Consider SnS0.34Se1.66, which has a band gap of 1.41 eV.

E_g(SnPbO₃) = 2.8 eV.

Sn₃O₄'s band gap is 2.9 eV.

E_g(Sn₂SbSe₂I₃) = 1.22 eV.

HfNi₂Sn is a metal, with no band gap.

CoSn₃ is a metal, with no band gap.

Ti0.99Sn0.01O2 is a wide-gap material with a band gap of around 3.32 eV.

The valence and conduction bands of Na₈Sn₂(Ge₂S₆)₂ are separated by approximately 2.06 eV.

The accepted value for the band gap of SnS is 1.08 eV.

What is the band gap of NbSn₂? It has none, as it is a metal.